Reported measurements

In the laboratory, C8H8ClN2O3 (P-1, 213 K) shows a unit cell of 10.87 Å³ per atom.
In the laboratory, HgH10C4S2 (C2/c, 294 K) shows a unit cell of 11.49 Å³ per atom.
According to lab measurements, TiN0.93 (Fm-3m) has a unit cell of a = 4.242 Å.
In the laboratory, Ag10Te4Br3 (Cmcm, 293 K) shows a unit cell of a = 15.374 Å, b = 15.772 Å, c = 13.715 Å, 24.45 Å³ per atom.
According to lab measurements, CeB2C2 (P4/mbm, powder) has a unit cell of a = 5.39 Å, c = 3.86 Å.
In the laboratory, C5H13N3O3 (P-1, 120 K) shows a unit cell of a = 6.439 Å, b = 6.765 Å, c = 10.527 Å.
According to lab measurements, FeGe (P6/mmm) has a unit cell of a = 5.002 Å, c = 4.055 Å.
In the laboratory, GaCl3 (C2/m) shows a unit cell of 29.31 Å³ per atom.